formula	unit cell (measured)
LiBeN (P21/c)	8.58 Å³ per atom
Nb2AlC (P63/mmc, powder, 211 MAX phase)	c = 13.83 Å
LaNbO4 (C2/c)	13.85 Å³ per atom
C4H7O2N3S (P2/c, 200 K)	9.54 Å³ per atom
Ba(AuS)2 (I41/amd, 293 K)	a = 6.39 Å, c = 12.787 Å
C8H5NiS3Se2 (P21, 293 K)	a = 6.075 Å, b = 7.98 Å, c = 11.837 Å
Er2FeSi2 (C2/m)	a = 10.392 Å, b = 4.116 Å, c = 9.866 Å
CeOs4Sb12 (Im-3)	a = 9.301 Å
C10H6Br2CuI4N2 (P-1, 293 K)	a = 6.698 Å, b = 8.585 Å, c = 8.669 Å
Ni0.8Mn0.2 (Fm-3m)	a = 3.583 Å
CoSe2 (Pa-3)	a = 5.859 Å, 16.76 Å³ per atom
SrPH10S3O5 (P-1, 223 K)	11.92 Å³ per atom
MnH7C3NO7 (P212121, 293 K)	a = 7.812 Å, b = 7.961 Å, c = 13.173 Å, 10.78 Å³ per atom
SrCaTi2O6 (Pnma)	a = 5.491 Å, b = 7.753 Å, c = 5.498 Å
C3H3O4N5 (P-1, 153 K)	10.20 Å³ per atom
YB12 (Fm-3m)	a = 7.5 Å, 8.11 Å³ per atom
ZnTeH5CN (Pbca, 293 K)	a = 6.946 Å, b = 18.913 Å, c = 7.179 Å, 13.10 Å³ per atom
NaTiSi2O6 (C2/c, 210 K)	10.93 Å³ per atom
VClO (Pmmn, powder)	c = 7.913 Å
SrZrO3 (Pnma)	a = 5.811 Å, b = 8.196 Å, c = 5.791 Å, 13.79 Å³ per atom
Co2MnGa (Fm-3m, powder, L21 full Heusler, 300 K)	a = 5.77 Å
Na5Nd(WO4)4 (I41/a, 300 K)	a = 11.559 Å, c = 11.472 Å
Cs(SbS2)2 (P-1)	b = 6.743 Å
Tl2CdGeSe4 (I-42m, powder)	a = 8.014 Å, c = 6.723 Å
CrNi2 (Immm, polycrystal)	c = 7.502 Å
Ni2MnIn0.4Fe0.6 (Fm-3m, cubic L2_1, 300 K)	a = 6.02 Å
CrF2 (P21/c)	12.96 Å³ per atom
C4H7P2O6NS2 (P-1, 193 K)	10.68 Å³ per atom
AlMnCo2 (Fm-3m)	a = 5.749 Å
Ba2CdS3 (Pnma)	a = 8.915 Å, b = 4.336 Å, c = 17.244 Å
Na2MnPHO3F4 (P21/m, 120 K)	11.67 Å³ per atom
Li3PO4 (Pnma)	a = 10.53 Å, b = 6.12 Å, c = 4.93 Å, 9.93 Å³ per atom